| Compound | Gap (eV) |
|---|---|
| Rb2CuCl2Br2 | 1.88 |
| Cs2Sn0.5Ti0.5Br6 | 1.82 |
| cadmium dibromide (CdBr2) | 4.5 |
| Cu6PS5Br | 2.2 |